Table 5. Gap of some solids
Material	$E_g$ (eV)
AlP	2.45
InPS₄	3.44